What is the gap of Ti0.95Zr0.05O2? It is 2.81 eV.

The gap in CeClO amounts to around 3.05 eV.

La₄Ge₃S₆O₆ possesses a gap of about 3.67 eV.

Ag₂Mo₂O₇ possesses a gap of 2.63 eV.

How wide is the gap in Sr0.93La0.07TiO3? It's about 3.15 eV.

What is the gap of RbMoO₃(IO₃)? It is 3.1 eV.